Some typical values of the gap are 8.0 eV for cadmium fluoride, 10.8 eV for potassium fluoride (KF), 2.2 eV for CF0.5, 2.8 eV for silver monofluoride (AgF), 2.23 eV for LaS0.108Se0.892F and 11.0 eV for LuLF.